Laboratory data

In the laboratory, LaLuO3 (Pnma) shows a Ce3+ Stokes shift of 0.99 eV.